Bi2BrIO2 has a wider gap (1.86 eV) than bismuthyl iodide (BiOI) (1.79 eV). What is the gap of Bi4O5I2? It is around 2.18 eV. Another example is tin(II) iodide, with a gap of 2.4 eV.